| Compound | Forbidden gap (eV) |
|---|---|
| Ag2CdSiS4 | 2.56 |
| ErAgGe | 0 |
| AgRhO2 | 1.7 |
| Ag5IO6 | 1.4 |
| AgIn0.95Sn0.05O2 | 2.05 |
| AgLu(MoO4)2 | 3.08 |
| AgCNO | 4.0 |
| AgPbBiSe3 | 0.48 |
| Ag2GeS3 | 1.98 |
| AgYSiS4 | 3.18 |